For Mg3(VO4)2, the band gap is about 3.85 eV.

V5O9 is a narrow-gap material with a band gap of about 0.2 eV.

V3Pt has no band gap: it is a metal.

YVO3 is a semiconductor. Its band gap is around 1.7 eV.

TmV2BiO8's band gap is about 2.61 eV.

With a band gap of about 2.59 eV, Ti0.875V0.125O2 is a semiconductor.